CuLa3GeS7
Band gap: 2.57 eV

Cs2HgGe3S8
Band gap: 3.27 eV

Cu2SiS3
Band gap: 2.56 eV

CuAlS2
Band gap: 3.5 eV